Ba2WO5 is a wide-gap material whose bandgap is approximately 3.9 eV.

E_g(BaMn2Sb2) = 0.41 eV.